| Compound | $E_g$ (eV) |
|---|---|
| Eu2ZnGe2S6O | 2.35 |
| KEuSiS4 | 1.72 |
| HgEuSnS4 | 2.14 |
| europium orthoniobate (EuNbO4) | 4.73 |
| europium(II) hydride (EuH2) | 1.85 |
| europium | 0 |
| HgEuGeSe4 | 1.97 |
| EuPd2Sb2 | 0 |
| EuMn2P2 | 0.68 |
| Ba0.999Eu0.001ClI | 6.26 |